NiZr2 is a metal, with no energy gap. With an energy gap of about 2.6 eV, nickel orthotellurate (Ni3TeO6) is a semiconductor. How wide is the energy gap in nickel(II) niobate (NiNb2O6)? It's 2.2 eV. Trinickel boride is a metal, with no energy gap.